Zr2Si has no forbidden gap: it is a metal.

Ba2Si5N8 is a wide-gap material. Its forbidden gap is approximately 4.43 eV.

The valence and conduction bands of Si are separated by about 1.12 eV.

HfSi2 is a metallic conductor, and has no forbidden gap.

The accepted value for the forbidden gap of Be3Al2Si6O18 is 8.9 eV.

Si0.096Ge0.882Sn0.022 is a semiconductor with a forbidden gap of 0.74 eV.

The forbidden gap of UAu2Si2 is 0 eV, as it is metallic.

The forbidden gap of CdSiO3 is 5.1 eV.

For Cu2PbSiS4, E_g = 1.69 eV.

Li2In2SiS6 has a 3.61 eV forbidden gap.